Another example is Tl₄CdI₆, with a band gap of 2.8 eV. For Ag₅IO₆, $E_g$ = 1.4 eV.